Table 4. Band-gap energy of some solids
Material	$E_g$ (eV)
Zn0.83Cd0.17Se	2.49
LaMgZn₂	0
ZnCr₂Se₄	1.28
ZnCu1.6Ag0.4SnSe4	0.95